CsYbZnS3 possesses a bandgap of around 2.61 eV. Cs3Sb0.96Bi1.04Cl9 has a bandgap of 2.83 eV. Cs2InP2S7 is a wide-gap material. Its bandgap is around 3.24 eV. For SrCsFe4As4, the bandgap is zero. With a bandgap of approximately 2.07 eV, Cs2NaFeCl6 is a semiconductor. With a bandgap of 6.16 eV, Cs2NaY0.997Ce0.003Br6 is an insulator.